YPdBi
Band-gap energy: 0.1 eV

CaPd₂Bi₂
Band-gap energy: 0 eV

Bi₂O₂NCN
Band-gap energy: 1.8 eV

Cs₃Bi₂I₆Cl₃
Band-gap energy: 2.07 eV

Ba₂LaBiO₆
Band-gap energy: 1.6 eV

Lu₂O₂Bi
Band-gap energy: 0 eV